- Co0.75Cu0.25Fe2O4 (Fd-3m): highest zone-centre phonon (measured) 690 cm⁻¹
- GaAs0.29P0.71 (F-43m): highest zone-centre phonon (measured) 372.2 cm⁻¹